KHfCuS₃ is a semiconductor whose band gap is 1.7 eV. HfNi₂Al is a metal ($E_g$ = 0 eV). The band gap is 1.2 eV in RbHfCuSe₃, against 0.88 eV in HfS1.81Te0.19.